- PuAs (Fm-3m): unit cell (experimental) a = 5.855 Å
- DyBiPt (F-43m): unit cell (experimental) a = 6.644 Å
- CaH9C2O4Cl2 (P21/c, 293 K): unit cell (experimental) 10.97 Å³ per atom
- C2H2O4 (Pbca, 298 K): unit cell (experimental) a = 6.568 Å, b = 6.098 Å, c = 7.872 Å